K0.3MoO3 is known to have an energy gap of 0.15 eV. For Ca0.95Mn0.05MoO4, Eg = 3.76 eV. Mo3Ru is a metal, with no energy gap. The energy gap of Mo3Pt is 0 eV, as it is metallic. Mo0.5Tc0.5 is a metallic conductor, and has no energy gap. SmMo6Se8 is a metallic conductor, and has no energy gap. Mo3Os is a metal, with no energy gap. MoO3 is characterized by an energy gap of approximately 3.0 eV. MoTe2 is a semiconductor with an energy gap of about 1.0 eV. ZrMo2 has no energy gap: it is a metal.